For Rb₃AuP₂Se₈, the energy gap is about 2.22 eV. The conduction band of CuAuSe₄ lies 0.52 eV above its valence band. Rubidium tetrachloroaurate(III) possesses an energy gap of 2.37 eV. For cesium auride, E_g = 2.5 eV.